Lu₃Ga₅O₁₂ is characterized by a gap of 5.53 eV.

The valence and conduction bands of KTaO₃ (perovskite) are separated by around 3.57 eV.

For LaAlO₃, $E_g$ = 5.6 eV.

GdMnO₃ is a semiconductor. Its gap is 1.2 eV.

Y0.667Cu3Ti4O12 is known to have a gap of about 1.8 eV.

It takes 1.1 eV to lift an electron across the gap of LuMnO₃.

RbOs₂O₆ is metallic, so its gap is 0 eV.

How wide is the gap in La₂NiO₄? It's about 4.0 eV.

It takes approximately 4.4 eV to lift an electron across the gap of CsNdTa₂O₇.

What is the gap of Pr₃IrO₇? It is about 0.5 eV.